Measured properties

Experiments find that Eu2Zn2P3 (C2/m, 200 K) has a unit cell of 21.38 Å³ per atom. Experiments find that C6H7BrO4 (P21, 173 K) has a unit cell of a = 8.349 Å, b = 5.288 Å, c = 9.007 Å.